compound, source, value [muB/Cr]
"CrSiTe3 (R-3, 10 K): Cr spin moment of a bulk-like CrSiTe3 flake at 10 K in a 3 T out-of-plane field, the thick reference for flakes of 1, 3 and 10 layers", lab-measured, 2.86